It takes 2.32 eV to lift an electron across the band gap of Ag2CdGeS4. LaS1.86Se0.14 possesses a band gap of 2.5 eV. For K10Zn4Ge4S17, $E_g$ = 3.34 eV. BaSn2S5 is a semiconductor with a band gap of 2.35 eV. What is the band gap of silver antimony disulfide (AgSbS2)? It is approximately 1.72 eV. Pb2GeS4 exhibits a band gap of about 2.29 eV.